Measured properties

compound, source, value [A]
"InNi3 (P63/mmc): Measured lattice constant a of hexagonal Ni3In, a paramagnet with no magnetic order; the value itself, not a change (temperature not stated)", measured, 5.332
"Al2O3 (R-3c, powder, 77 K): Mean Cr-O bond length around Cr on the Al site in Al1.93Cr0.07O3 (3.5% of Al replaced), against a mean Al-O length of 1.915 A in pure Al2O3", measured, 1.965